The bandgap is 3.12 eV in Sr0.97La0.03TiO3, against 1.0 eV in SrB6. The bandgap is 2.7 eV in SrGeO3 (Pm-3m), against 2.24 eV in SrScCuS3. The bandgap of Sr is 0 eV, as it is metallic. Sr2YNbO6 possesses a bandgap of about 3.9 eV. SrIrO3 has no bandgap: it is a metal. The bandgap in SrTiN2 amounts to 1.63 eV. With a bandgap of 1.95 eV, BaSrTa2(NO2)2 is a semiconductor. Sr2NiWO6 is known to have a bandgap of 3.17 eV.